The band gap is 1.0 eV for molybdenum(IV) telluride (MoTe2), 2.19 eV for rubidium hexabromotellurate(IV) (Rb2TeBr6), 0.6 eV for CoGeTe and 0 eV for PdSbTe.